Eg(CuBS2) = 3.61 eV.

For CuSe2Cl, Eg = 1.45 eV.